| Compound | Bandgap (eV) |
|---|---|
| CsHfCuSe3 | 1.2 |
| Tl2Hg3Se4 | 1.57 |
| CuInS0.4Se1.6 | 0.99 |
| BiCuSeO | 0.8 |